| Material | Eg (eV) |
|---|---|
| Ag2Mo3Te3O16 | 2.85 |
| Ag2Te | 0.06 |
| Sm2Te3 | 0.7 |
| TeI (α) | 1.32 |
| ZnSe0.91Te0.09 | 2.42 |
| GeBi4Te7 | 0.21 |